Forbidden gap
- ZnIn2Se4: 1.82 eV
- Bi2InNbO7: 2.7 eV
- TlInS2: 2.2 eV
- CeRhIn5: 0 eV